For Cu2.05Mn0.98Sn0.99Se4, $E_g$ = 1.21 eV.

Mn5SiB2 has an energy gap of 0 eV. It is a metal.

For EuMn2P2, $E_g$ = 0.68 eV.

MnAl6 is metallic, so its energy gap is 0 eV.